Ba2ZnTeO6 has a 3.52 eV forbidden gap. The accepted value for the forbidden gap of ZnCd3O4 is about 2.8 eV.